Table 6. Forbidden gap of some solids
Material	Eg (eV)
Na2MnGe2Se6	1.93
MnGeN2	2.5